Values from experiment

| formula | unit cell, experimental |
|---|---|
| AgMnO4 (P21/c) | a = 5.64 Å |
| Nd(SiRh)2 (I4/mmm) | a = 4.069 Å, c = 10.11 Å |
| CsAgO (I4/mmm) | a = 10.243 Å, c = 6.168 Å, 26.96 Å³ per atom |
| NaGaH4 (Cmcm) | a = 7.024 Å, b = 6.458 Å, c = 7.046 Å, 13.32 Å³ per atom |
| BaIrO3 (C2/m, ceramic, monoclinic) | a = 10.015 Å, b = 5.748 Å, c = 15.157 Å |
| HoP (Fm-3m, powder) | a = 5.62 Å |
| C10H10N2O (P-1, 173 K) | 9.31 Å³ per atom |
| Ti2CrO5 (C2/c) | 10.37 Å³ per atom |